Cs3Bi2I6Br3 exhibits a band gap of 2.05 eV. Hg3Te2I2 is known to have a band gap of approximately 1.93 eV. What is the band gap of cobalt(II) iodate? It is about 3.7 eV. Bi4BrI3O4 is a semiconductor. Its band gap is 1.78 eV. Going from chromium(III) iodide to lutetium triiodide, the band gap rises from 1.2 eV to 4.2 eV. Cs3ZnI5's band gap is 4.33 eV. Ba1.764H2.529I has a 3.1 eV band gap. For Ce3I(SiS4)2, $E_g$ = 2.92 eV. Ba1.8H2.6I is known to have a band gap of 3.1 eV.